The energy gap is 2.73 eV for InGaS₃, 1.02 eV for CuInSe₂, 2.41 eV for Ba₃ScInO₅Cu₂S₂, 5.15 eV for In(OH)₃, 0.7 eV for In3As1.989P1.011 and 2.86 eV for LiInSe₂.